Values from experiment

formula & method & value [10^5 °C] \\
\hline
SrTiO3 (Pm-3m): Curie-Weiss constant C in permittivity = C/(T - T0) of paraelectric SrTiO3 with 20, 25 or 30% of the Sr replaced by Pb (approximate, similar for all three compositions) & experiment & 1 \\